The band gap is 0 eV for EuAuIn, 2.37 eV for RbAuCl₄, 1.93 eV for KPAuSe₃, 0 eV for AuPb₃, 1.6 eV for Cs₂Au₂Br₆, 0.6 eV for AuSe, 0 eV for CeAu₂Si₂, 0 eV for AuSn, 0 eV for LuAu and 0 eV for Co₂B.